Take the bandgap of AuTeI to be approximately 0.9 eV.

Potassium hexaiodotellurate(IV) (K₂TeI₆)'s bandgap is around 1.38 eV.

Sn₂SbS₂I₃ is characterized by a bandgap of around 1.5 eV.

For silver(I) iodate, the bandgap is around 3.4 eV.